[measured] SiMo3 (Pm-3n): Approximate critical W content (about 10 at.%) beyond which the A15 structure of Mo3Si was found by experiment to become unstable when W is substituted for Mo; adding W destabilises the phase: value = 10 at.% W